Bi0.3Sb1.7Te3
Energy gap: 0.2 eV

Sb2Se1.5Te1.5
Energy gap: 0.09 eV

PrRu4Sb12
Energy gap: 0 eV

Rb7Sb3Cl16
Energy gap: 3.27 eV

K2CsSb
Energy gap: 1.0 eV

Pb9Sb22S42
Energy gap: 1.48 eV